The band gap in HgGa₂S₄ amounts to around 2.84 eV. NdSF is characterized by a band gap of around 2.6 eV. Na₃Cu₄S₄ is a metal ($E_g$ = 0 eV). The accepted value for the band gap of TlS is 0.9 eV. Ta₂NiS₅ has a band gap of approximately 0.27 eV. AgIn₅S₈ has a wider band gap (1.8 eV) than Cu₃BiS₃ (1.2 eV). Bi₂OS₂ and Li₄GeS₄ have band gaps of 0.99 and 4.13 eV, respectively. Consider Rb₂AgPS₄, which has a band gap of around 2.6 eV.